SnS1.25Se0.75 is characterized by a band gap of approximately 1.71 eV. Al2CdSe4 and YSeBO2 have band gaps of 2.95 and 3.45 eV, respectively. Sb2Se1.5Te1.5 possesses a band gap of around 0.09 eV. The band gap of Ba2InSbSe5 is 1.92 eV. For TlFeSe2, Eg = 0.68 eV. The band gap in Cu2ZnSnS1.84Se2.16 amounts to 1.27 eV. AgFeSe2 is known to have a band gap of about 0.23 eV. Eg(lithium selenogallate) = 3.57 eV. It takes 0.08 eV to lift an electron across the band gap of titanium(IV) selenide (TiSe2).